The band-gap energy is 3.89 eV for CsCu₂Br₃, 1.65 eV for titanium(III) oxybromide, 8.2 eV for magnesium bromide, 1.73 eV for Cs₂TeBr₄I₂, 5.3 eV for lanthanum tribromide, 2.36 eV for caesium antimony bromide (Cs₃Sb₂Br₉), 1.95 eV for Ag₆PS₅Br, 2.22 eV for antimony sulfide bromide (SbSBr), 1.52 eV for Cs2SnI3.18Br2.82 and 2.45 eV for Cs3Bi0.8Sb1.2Br9.